Values from experiment

Ca3Ru2O7 (Cmc21, bilayered Ruddlesden-Popper n=2, orthorhombic, B21ma setting) was studied experimentally, and its unit cell equals a = 5.372 Å, b = 5.53 Å, c = 19.572 Å.
CoGe (P213, powder, 295 K) was studied experimentally, and its unit cell equals a = 4.64 Å.
As measured, BaLu2CuO5 (Pnma) is found to have a unit cell of a = 12.034 Å, b = 5.6 Å, c = 7.04 Å, 13.18 Å³ per atom.
As measured, As2Pt (Pa-3) is found to have a unit cell of a = 5.966 Å, 17.70 Å³ per atom.
As measured, SbI3 (R-3, powder, rhombohedral, hexagonal setting, 300 K) is found to have a unit cell of a = 7.505 Å, c = 20.966 Å.
SnSe2 (P-3m1, powder) was studied experimentally, and its unit cell equals c = 6.14 Å.
As measured, PdTe2 (P-3m1, trigonal 1T (CdI2 type)) is found to have a unit cell of a = 4.037 Å.
NaTaO3 (Pna21) was studied experimentally, and its unit cell equals a = 5.513 Å, b = 5.494 Å, c = 7.751 Å, 11.74 Å³ per atom.
C8H4Cu3IN8 (C2/m, 220 K) was studied experimentally, and its unit cell equals 11.94 Å³ per atom.
As measured, SrAs3 (C2/m) is found to have a unit cell of a = 9.605 Å, b = 7.665 Å, c = 5.873 Å.
ZrGeTe4 (Cmc21, orthorhombic layered) was studied experimentally, and its unit cell equals a = 3.986 Å, b = 15.95 Å, c = 11.021 Å.
As measured, Ce2RhSi2Ge (P63/mmc, AlB2-derived hexagonal) is found to have a unit cell of a = 8.226 Å, c = 8.52 Å.
As measured, CdAs (Pbca, powder) is found to have a unit cell of a = 5.993 Å, b = 7.819 Å, c = 8.011 Å.
As measured, K4SnSb2F14 (P-1, 298 K) is found to have a unit cell of 16.50 Å³ per atom.
Pt2.016Ir0.012Fe0.983Ni0.962Cu0.027 (P4/mmm) was studied experimentally, and its unit cell equals a = 2.73 Å, c = 3.64 Å.
Ag3SbS3 (R3c) was studied experimentally, and its unit cell equals a = 11.047 Å, c = 8.719 Å.